compound	unit cell (measured)
Nd2Mo4O15 (P-1)	15.7 Å³ per atom
Bi0.90Sb0.10 (R-3m, 300 K)	a = 4.54 Å, c = 11.84 Å
K21Tl3Te12O16 (R-3c, 293 K)	a = 16.91 Å, c = 39.23 Å, 31.1 Å³ per atom
TbFe2Zn20 (Fd-3m, cubic CeCr2Al20 type, 100 K)	a = 14.05 Å
C18H12F6N2 (C2/c, 90 K)	a = 34.84 Å, b = 4.95 Å, c = 18.96 Å
Th2Ru6C5 (P4/mbm)	a = 9.11 Å, c = 4.19 Å, 13.4 Å³ per atom
La16AuAl12 (P-62m, hexagonal La16Al13 type, Au/Al mixing)	a = 9.15 Å, c = 11.21 Å
NdRh3B2 (P6/mmm, hexagonal CeCo3B2-type, 293 K)	a = 5.45 Å, c = 3.11 Å
SiO2.03H0.06 (P42/mnm, 4-layer polytype)	a = 4.18 Å, c = 2.66 Å
C6H3I2NO3 (P-1, 120 K)	a = 7.97 Å, b = 8.1 Å, c = 8.14 Å
Mg2SiO4 (Pnma, 296 K)	a = 10.19 Å
CaAl2Si6H10O21 (P21)	11.4 Å³ per atom
Cr4FeCuS8 (F-43m)	a = 9.91 Å, 17.4 Å³ per atom
Pb3Bi2S6 (C2/m)	a = 13.51 Å, b = 4.08 Å, c = 20.65 Å
C6H9BF3NO (P21/c, 98 K)	a = 7.57 Å, b = 7.52 Å, c = 13.59 Å
DyOs4P12 (Im-3, powder)	a = 8.06 Å
Ca2Si3Ni (P6/mmm)	a = 3.99 Å, c = 4.35 Å
H11C6NO4 (P21/c, 122 K)	9.2 Å³ per atom
GaN5O14 (C2, 173 K)	12.8 Å³ per atom
Fe2.02V0.98Al (Fm-3m, 50 K)	a = 5.75 Å
Bi4BrI3O4 (P4/nmm)	a = 3.98 Å, c = 9.1 Å
ZrNi (Cmcm)	a = 3.27 Å, c = 4.1 Å
ZnSiO3 (C2/c)	11.1 Å³ per atom
NaFe0.5Sn1.5O4 (Pnma, 298 K)	a = 9.4 Å, b = 3.11 Å, c = 11.11 Å
C2H5O3Re (P21/c, 150 K)	b = 5.11 Å
KAg2SbS4 (I-42m)	a = 6.89 Å, c = 8.44 Å
HoP (Fm-3m)	a = 5.63 Å, 22.3 Å³ per atom
Ho6GaCo2 (Immm)	a = 9.29 Å, b = 9.37 Å, c = 9.8 Å, 23.7 Å³ per atom
DyAgSb2 (P4/nmm)	a = 4.27 Å, c = 10.45 Å, 23.8 Å³ per atom
YIr2B2 (Fddd)	a = 5.75 Å, b = 9.25 Å, c = 10.83 Å
CoSn(BO3)2 (R-3, powder, 300 K)	a = 4.72 Å, c = 14.91 Å
YbCd2Sb2 (P-3m1)	a = 4.65 Å